AlLa
Bandgap: 0 eV

La2NiGe3
Bandgap: 0 eV

La6Ni6P17
Bandgap: 0 eV

LaIrSi3
Bandgap: 0 eV